Laboratory data

| composition | unit cell, lab-measured |
|---|---|
| KEuP4O12 (P21/c, 296 K) | 13.5 Å³ per atom |
| CsCd13 (Fm-3c) | a = 13.92 Å |
| Bi13O20 (I23) | a = 10.25 Å, 16.3 Å³ per atom |
| XeF2 (I4/mmm) | a = 4.32 Å, c = 6.99 Å |
| CdC6O2N10H6S (P-1, 293 K) | 12.4 Å³ per atom |
| La7VSe5O7 (Cmcm) | a = 3.99 Å, b = 12.86 Å, c = 32.29 Å |
| K2NdP2S7 (P21/c) | 25.2 Å³ per atom |
| TlYbSe2 (R-3m, powder, 295 K) | a = 4.08 Å, c = 23.14 Å |
| Li0.350Ag0.650GaSe2 (I-42d, 296 K) | a = 5.95 Å, c = 10.82 Å |
| Ce0.9789Pr0.0211O2 (Fm-3m, nanostructure) | a = 5.42 Å |
| Cu2H4C5SNCl (Pc, 298 K) | 12.6 Å³ per atom |
| Rb2CdSe2O6 (R-3m, 298 K) | a = 5.75 Å, c = 19.67 Å, 17.1 Å³ per atom |
| LiTaO3 (R3c, powder, ferroelectric rhombohedral R3c, hexagonal setting, 300 K) | a = 5.15 Å, c = 13.78 Å |
| TbAs (Fm-3m) | a = 5.83 Å, 24.7 Å³ per atom |
| MoSe2 (P63/mmc, 2H) | a = 3.29 Å, c = 12.92 Å |
| N2H14SnC4Cl4 (P21/c, 202 K) | 11.7 Å³ per atom |
| CaSO4 (Cmcm) | a = 6.99 Å, b = 6.24 Å, c = 7 Å, 12.7 Å³ per atom |
| FeTe2 (Pnnm) | a = 5.29 Å, b = 6.27 Å, c = 3.86 Å |
| ErCo3B2 (P6/mmm) | a = 5 Å, c = 3.02 Å |
| HfAl1.51Cu0.49 (Fd-3m, 298 K) | a = 7.34 Å |
| K3P11 (Pbcn) | a = 10.45 Å, b = 13.94 Å, c = 10.31 Å, 26.8 Å³ per atom |
| C6H5DyO8 (P-1, 293 K) | 10.2 Å³ per atom |
| MgCO3 (R-3c) | a = 4.63 Å, c = 15.02 Å, 9.3 Å³ per atom |
| PbSe2O5 (P21/c, 295 K) | a = 4.51 Å |
| Sr2AlPd2 (Fdd2, 293 K) | a = 10.41 Å, b = 15.58 Å, c = 6.04 Å, 24.5 Å³ per atom |
| U2TeN2 (I4/mmm) | a = 3.96 Å |
| Cs2AgInBr6 (Fm-3m, powder, cubic double perovskite) | a = 11 Å |
| Fe4Te3Se (P4/nmm) | a = 3.81 Å, c = 6.17 Å |
| Mn2.8Ga (I4/mmm, 300 K) | a = 3.91 Å, c = 7.11 Å |
| Nb3Si (Pm-3n) | a = 5.09 Å |
| RbFeCl3 (P63/mmc, powder, 4.2 K) | a = 6.99 Å, c = 5.95 Å |
| Bi2S3 (Pnma, nanostructure) | a = 11.24 Å, b = 3.97 Å, c = 11.13 Å |